Some typical values of the energy gap are 0.1 eV for Hf0.3Ti0.7Se2, 2.16 eV for Sr2ZnCu2(SeO)2, 1.48 eV for Pb3Se2Br2, 1.13 eV for HfSe2, 0.12 eV for GaNb4Se8 and 4.2 eV for BeSe.